It takes around 0.34 eV to lift an electron across the gap of Li2IrO3.

Li is a metal ($E_g$ = 0 eV).